It takes 0.33 eV to lift an electron across the band gap of tellurium (Te). How wide is the band gap in Ba2ZnTeO6? It's around 3.52 eV. PbTe0.5Se0.35S0.15's band gap is 0.33 eV. What is the band gap of UTeO? It has none, as it is a metal.